$E_g$(Er2Ti2S2O5) = 1.94 eV.

For V2Zn3O8, the band gap is 2.96 eV.

With a band gap of approximately 2.96 eV, Sr2V2Se3O13 is a semiconductor.

It takes around 6.5 eV to lift an electron across the band gap of strontium aluminate (SrAl2O4).

For tristrontium magnesium disilicate (Sr3MgSi2O8), the band gap is 5.96 eV.

With a band gap of 1.44 eV, K2Fe4O7 is a semiconductor.

Dizinc titanate (Zn2TiO4) has a band gap of about 3.44 eV.

Zn2In2O5 is characterized by a band gap of approximately 2.9 eV.

For beryllium orthosilicate (Be2SiO4), the band gap is about 8.5 eV.

CeNiAsO has a band gap of 0 eV. It is a metal.